Band gap
- LaCuGa3: 0 eV
- Cu2ZnSnS1.84Se2.16: 1.27 eV
- Cu2Te: 1.04 eV
- CuNbN2: 1.3 eV
- Cu0.7Zn0.3: 0 eV
- CuTeBr: 1.4 eV